Experimental results

## Ni (Fm-3m, film, 20 nm): Curie temperature (ferromagnetic order) of a 20 nm Ni film with 30% of the Ni atoms replaced by Cu (Ni70Cu30), lowered from that of pure Ni
Experimental results
value: 266 K